HgGaInS₄ possesses a band gap of 2.41 eV.

Co₃In₂S₂ has no band gap: it is a metal.